SrPt2
Band gap: 0 eV

PuB2C
Band gap: 0 eV